MgNb2O6 has a gap of 4.2 eV.

The gap in CsMg0.25W1.75O6 amounts to about 3.5 eV.

The valence and conduction bands of Mg2Ge0.6Si0.4 are separated by 0.75 eV.

The gap in LiMgP amounts to about 2.43 eV.

Mg2SiO4 is an insulator with a gap of around 8.7 eV.

How wide is the gap in Mg2Ge? It's 0.54 eV.

The gap in MgSnN2 amounts to around 2.3 eV.

For Mg3Sb2, the gap is 0.82 eV.

The conduction band of MgSiAs2 lies 1.83 eV above its valence band.

MgGa2Se4 (I-4) has a 2.96 eV gap.